| composition | unit cell, experimental |
|---|---|
| Nd2NiO4 (Cmce) | a = 5.373 Å, b = 12.098 Å, c = 5.591 Å, 12.98 Å³ per atom |